HfSi2
Bandgap: 0 eV

NbSi2
Bandgap: 0 eV

LaSi
Bandgap: 0 eV

Al2SiO5
Bandgap: 9.4 eV